Reported measurements

Experiment gives Hf3TaFe8 (P63/mmc, for Fe, 2 K) an ordered moment of 1 μB. Experiment gives ErMn6Sn6 (P6/mmm, for Er) an ordered moment of 8.4 μB. Experiment gives Mn5SiC (Cmc21, the largest of six sites, at 4 K, by neutron diffraction, on a powder, for Mn) an ordered moment of 2.4 μB. Experiment gives AlFe2B2 (Cmmm, powder, orthorhombic AlFe2B2 type, for Fe) an ordered moment of 1.4 μB. Experiments find that LiYbF4 (I41/a, give or take 0.1, at 0.05 K, by neutron diffraction, on a powder, for Yb) has an ordered moment of 1.9 μB. Experiment gives Cr0.955Fe0.045 (Im-3m, for Cr, 4.2 K) an ordered moment of 0.69 μB. Experiments find that EuCu2Si1.2Ge0.8 (I4/mmm, for Eu, 5 K) has an ordered moment of 5.3 μB. Experiments find that Nd2Ru2O7 (Fd-3m, powder, cubic pyrochlore, for Nd, 0.4 K) has an ordered moment of 1.5 μB.